Reported measurements

K2Pb(OH)6 (R-3) by measurement -> unit cell a = 6.62 Å, c = 13 Å
MnSiO3 (P21/c) by measurement -> unit cell 11.4 Å³ per atom
Fe0.17ZrSe2 (P-3m1, doped, 1T (CdI2 type), Fe intercalated, 100 K) by measurement -> unit cell a = 3.76 Å, c = 6.11 Å
SbH7C5N2Cl4 (P21/c, 200 K) by measurement -> unit cell 14.3 Å³ per atom
B (R-3m) by measurement -> unit cell a = 4.91 Å, c = 12.57 Å
Li2Sc0.667Cl4 (Fd-3m, powder, spinel) by measurement -> unit cell a = 10.4 Å
Sr3CoSb2O9 (Immm) by measurement -> unit cell a = 5.64 Å, b = 5.66 Å, c = 7.98 Å
Fe2SiO4 (Pnma, 296 K) by measurement -> unit cell a = 10.39 Å, b = 6.05 Å, c = 4.8 Å, 10.8 Å³ per atom
BAsPbO5 (P31) by measurement -> unit cell a = 7.12 Å, c = 6.93 Å
Ca4In3Au10 (Cmce, 273 K) by measurement -> unit cell a = 13.73 Å, b = 10.05 Å, c = 10.16 Å, 20.6 Å³ per atom
Ba0.9Ca0.1TiO3 (P4mm, tetragonal perovskite, 300 K) by measurement -> unit cell a = 3.98 Å, c = 4.02 Å
PuSn3 (Pm-3m) by measurement -> unit cell a = 4.63 Å
C9H10ClF2NPd (P-1, 110 K) by measurement -> unit cell 10.5 Å³ per atom
Mn3P2O8 (P21/c) by measurement -> unit cell 12.0 Å³ per atom
C8H3N2O2 (P21, 100 K) by measurement -> unit cell 10.8 Å³ per atom
C7H6FNO4 (C2/c, 293 K) by measurement -> unit cell 10.3 Å³ per atom
ZnCr0.25Fe1.75O4 (Fd-3m, 295 K) by measurement -> unit cell a = 8.43 Å
Al2ZnO4 (Fd-3m, powder) by measurement -> unit cell a = 8.06 Å
Y2CrCoO6 (Pnma, 295 K) by measurement -> unit cell a = 5.48 Å
Cu (Fm-3m) by measurement -> unit cell a = 3.62 Å, 11.8 Å³ per atom
MgCr2O4 (Fd-3m) by measurement -> unit cell a = 8.33 Å, 10.3 Å³ per atom
Pu5Si3 (I4/mcm) by measurement -> unit cell a = 11.41 Å, c = 5.44 Å
HoIr2Si2 (I4/mmm, powder, ThCr2Si2-type tetragonal, 300 K) by measurement -> unit cell a = 4.04 Å, c = 9.88 Å
BaMo2P2O12 (P21/c) by measurement -> unit cell 13.3 Å³ per atom